With a forbidden gap of 0.38 eV, ScNiSb is a narrow-gap material.

The forbidden gap of UNi₂ is 0 eV, as it is metallic.